Laboratory data

By experiment, one obtains for GaCuS2 (I-42d) a melting point of 1513 K.
By experiment, one obtains for PrNi5 (P6/mmm) a melting point of 1643 K.
By experiment, one obtains for C6N4 (P21/c) a melting point of 472 K.
Measurements on AlSb (F-43m) yield a melting point of 1338 K.
By experiment, one obtains for K2Se3 (Cmc21) a melting point of 653 K.
Measurements on PrB6 (Pm-3m) yield a melting point of 2883 K.
Measurements on AgGd (Pm-3m) yield a melting point of 1373 K.
Measurements on AsS (C2/c) yield a melting point of 580 K.
By experiment, one obtains for CuZr2 (I4/mmm) a melting point of 1283 K.
Measurements on Pd (Fm-3m) yield a melting point of 1825 K.
By experiment, one obtains for Th (Im-3m) a melting point of 2028 K.
By experiment, one obtains for NdMg (Pm-3m) a melting point of 1073 K.
Measurements on Cd (P63/mmc) yield a melting point of 594 K.
By experiment, one obtains for ZrCoSn (P-62m) a melting point of 1613 K.
Measurements on LiNO3 (R-3c) yield a melting point of 525 K.
Measurements on CsBr (Pm-3m) yield a melting point of 909.1 K.